Values from experiment

formula & method & unit cell \\
\hline
Nb2Cr3Ga (P63/mmc) & experiment & a = 4.95 Å \\
CsCdF3 (Pm-3m, powder, cubic perovskite, 300 K) & experiment & a = 4.47 Å \\
La5Sn3Cl (P63/mcm) & experiment & a = 9.6 Å \\
Y11Ni4In9 (Cmmm, polycrystal) & experiment & a = 14.33 Å \\
C6S5I2N2 (P21/c, 296 K) & experiment & 19.9 Å³ per atom \\
PtPb4 (P4/nbm) & experiment & a = 6.66 Å, c = 5.98 Å, 26.5 Å³ per atom \\
KSrBe2B2O6F (P63/m, 293 K) & experiment & a = 4.77 Å, c = 15.05 Å, 11.4 Å³ per atom \\
Li1.4Nb0.4Mn0.2O2 (Fm-3m, powder, cation-disordered rocksalt) & experiment & a = 4.2 Å \\
AgBi3S5 (C2/m) & experiment & a = 13.3 Å, b = 4.04 Å, c = 16.42 Å \\
Mg0.5Ni1.5SiO4 (Pnma, 295 K) & experiment & b = 5.93 Å \\
LaNi2B2C (I4/mmm) & experiment & c = 9.82 Å \\
LiH2SNO3 (Pca21) & experiment & a = 16.25 Å, b = 5.05 Å, c = 8.25 Å, 10.6 Å³ per atom \\
TbBi2ClO4 (P4/mmm) & experiment & a = 3.86 Å, c = 8.91 Å, 16.6 Å³ per atom \\
K2S3 (Cmc21) & experiment & a = 7.31 Å, b = 9.91 Å, c = 7.47 Å, 27.1 Å³ per atom \\
GdSb (Fm-3m, rocksalt) & experiment & a = 6.22 Å \\
H10C4BrNO (P21/c, 173 K) & experiment & 9.2 Å³ per atom \\
YbGa0.76Si1.24 (I41/amd, 120 K) & experiment & a = 4.1 Å, c = 14.22 Å \\
SbI3Cl8 (P-1) & experiment & a = 7.09 Å \\
Ag2SrV4O12 (P4/nbm, powder) & experiment & a = 10.63 Å, c = 4.98 Å \\
Ca3Be2Si3H2O12 (P42/n) & experiment & a = 9.81 Å, c = 9.84 Å, 10.8 Å³ per atom \\
GaMo4Se8 (R3m, 45 K) & experiment & a = 7.22 Å, c = 17.45 Å, 20.2 Å³ per atom \\
CeSiBO5 (P31) & experiment & a = 6.85 Å, c = 6.7 Å, 11.3 Å³ per atom \\
Ca3Fe2Si3O12 (Ia-3d, cubic garnet) & experiment & a = 12.06 Å \\
C6H5ON3 (P21/c, 100 K) & experiment & 9.9 Å³ per atom \\